Measured properties

Measurements on In0.27Ga0.73Sb (F-43m, 9e+16 carriers per cm³, Hall, 295 K) yield an electron mobility of 11000 cm²/(V s).